For CaAu5, the band gap is zero. What is the band gap of Ca2Sb2O2S3? It is 2.36 eV.